Measurements on C10H22Cl2CuN2O8S2 (P-1, 100 K) yield a unit cell of 9.4 Å³ per atom.